compound & method & unit cell \\
\hline
Ba3P4 (Fdd2) & experiment & a = 14.851 Å, b = 18.236 Å, c = 6.15 Å, 29.74 Å³ per atom \\